The forbidden gap is 7.42 eV for caesium triborate, 2.88 eV for Cs3Sb1.86Bi0.14Cl9, 2.91 eV for cesium europium chloride (CsEuCl3), 4.27 eV for CsPb2Cl5, 4.9 eV for cesium sodium indium chloride, 2.16 eV for cesium hexachloroplatinate, 3.27 eV for Cs2HgGe3S8, 1.82 eV for Cs2Sn0.5Ti0.5Br6, 1.0 eV for K2CsSb and 2.85 eV for Cs3Sb1.7Bi0.3Cl9.